AuTl2
Band gap: 0 eV

La2Au3Sn6
Band gap: 0 eV

Rb3AuP2Se8
Band gap: 2.22 eV

La3Sb4Au3
Band gap: 0.15 eV

Rb2Au2Cd2S4
Band gap: 2.81 eV

Zr3Au
Band gap: 0 eV